Going from ZnCd4Te5 to Mn0.55Zn0.45GeN2, the energy gap rises from 1.64 eV to 2.6 eV.